Ca₂CdTeO₆ has a forbidden gap of 3.9 eV. CaNbO₂N has a wider forbidden gap (2.0 eV) than CaV₂O₄ (0.07 eV). How wide is the forbidden gap in Ca₂InSbO₆? It's 4.5 eV.